Pb3Ca has no band gap: it is a metal.

The band gap of dicalcium cuprate (Ca2CuO3) is 1.7 eV.

CaRh2 is a metallic conductor, and has no band gap.

CaPd2As2 is metallic, so its band gap is 0 eV.

The band gap of dicalcium stannide is about 0.9 eV.

Calcium copper oxychloride is a semiconductor with a band gap of 2.04 eV.

The band gap in calcium oxide (CaO) amounts to 7.0 eV.

The band gap of CaPd2Bi2 is 0 eV, as it is metallic.

CaMo6S8 is a metal, with no band gap.

Another example is Na2CaV4O12, with a band gap of 2.92 eV.